Reported measurements

C (Fd-3m, the shortest bulk lifetime measured) by measurement -> positron lifetime 98 ps
GaAs (F-43m) by measurement -> positron lifetime 231 ps
Nb (Im-3m, on a high-purity foil) by measurement -> positron lifetime 122 ps